Some typical values of the band gap are 1.9 eV for Ga0.51In0.49P, 1.4 eV for AgBi(PSe3)2, 2.34 eV for TlSbP2S6, 0.8 eV for RuPAs, 0 eV for MoRuP, 1.38 eV for Pb14As6S23, 1.6 eV for Pb4SeBr6, 2.29 eV for Pb2.8SBr1.8I1.9, 2.55 eV for PbBiO2Cl and 0.28 eV for Pb0.94Ge0.06Se.